| formula | unit cell, measured |
|---|---|
| W0.964O0.032N0.004 (Pm-3n, film, 112 nm) | a = 5.06 Å |
| LiCeEuH2O2 (I4/mmm, powder, K2NiF4-type tetragonal) | a = 3.621 Å, c = 13.142 Å |
| Zn0.96Mg0.04O (P63mc) | a = 3.25 Å, c = 5.204 Å |
| USi2Ru2 (I4/mmm) | a = 4.142 Å, c = 9.559 Å, 16.40 Å³ per atom |